formula, source, value [1e-2 K/kbar]
"MgNi3C (Pm-3m): Slope of the superconducting transition temperature with hydrostatic pressure, dTc/dP, between 0 and about 17 kbar (positive: Tc rises under compression), for a sample with ambient Tc of 7.4 K", lab-measured, 1.34